boron monophosphide
Energy gap: 2.0 eV

boron thiophosphate
Energy gap: 3.3 eV

tetraboron carbide (B₄C)
Energy gap: 2.09 eV

Nb₂B₅
Energy gap: 0 eV